Table 1. Band gap of some solids
Material	$E_g$ (eV)
ZrS2	1.68
TlBiS2	0.4
Cu0.68Ga0.64Ge0.35S2	2.3
Ba3Fe2O5Cu2S2	1.03
Mn2As4H32S16N8	2.31
PbGa4S7	3.08
Na6ZnS4	3.47
SnS0.8Se1.2	1.53
SrCdSiS4	3.61
CdHgC4(SN)4	3.27